Some typical values of the band gap are 1.99 eV for ZnCd2Se3 and 1.15 eV for Ga2Se0.3Te2.7.